For Na2SrSnS4, the band gap is approximately 3.12 eV.

The band gap of GeS0.39Se0.61 is approximately 1.33 eV.